CrSi2 possesses a band gap of about 0.35 eV. The valence and conduction bands of Cu1.92Zn0.98Ge0.18Si0.85Se4 are separated by 1.95 eV.